Laboratory data

composition, source, unit cell
Tl2SnAs2S6 (P-3), measured, "a = 6.68 Å, c = 7.164 Å, 25.17 Å³ per atom"
Ni0.85Mn0.15 (Fm-3m), measured, a = 3.572 Å
Nb2O7 (Fd-3m), measured, "a = 10.569 Å, 16.40 Å³ per atom"
V3O5 (P21/c), measured, 10.41 Å³ per atom
"C4IF (P-1, 150 K)", measured, 19.28 Å³ per atom
"P2CS2O2F2 (P2/c, 178 K)", measured, 18.42 Å³ per atom
"C10H11BrO2 (P21, 100 K)", measured, 10.04 Å³ per atom
"Co0.7Zn0.3Fe2O4 (Fd-3m, 295 K)", measured, a = 8.404 Å
TiC (Fm-3m), measured, "a = 4.328 Å, 10.13 Å³ per atom"
"C20H21 (P-1, 100 K)", measured, 9.01 Å³ per atom
"RbNbF6 (R-3, powder)", measured, c = 7.85 Å
Sr2VO4 (I4/mmm), measured, "a = 3.837 Å, c = 12.569 Å"
Tm3InN (Pm-3m), measured, "a = 4.708 Å, 20.87 Å³ per atom"
"PbTiO3 (P4mm, tetragonal perovskite, 300 K)", measured, "a = 3.89 Å, c = 4.13 Å"
Li13Ga21Cu6 (Im-3), measured, "a = 13.568 Å, 15.61 Å³ per atom"
"CdH14C4SN2Cl2O5 (P21, 293 K)", measured, 10.19 Å³ per atom